Energy gap
- Bi2CrO6: 2.05 eV
- CrFeO3: 1.67 eV
- terbium orthochromite: 3.27 eV
- dysprosium orthochromite (DyCrO3): 3.28 eV
- chromium germanium carbide (Cr2GeC): 0 eV
- cadmium chromium sulfide: 1.6 eV
- mercury chromium selenide: 0.84 eV
- Sb1.97Cr0.03Te3: 0.17 eV
- LaCrGe3: 0 eV
- chromium niobate: 2.39 eV